How wide is the forbidden gap in Na2Ti6O13? It's 3.5 eV. Consider NaAu(IO3)4, which has a forbidden gap of approximately 2.6 eV.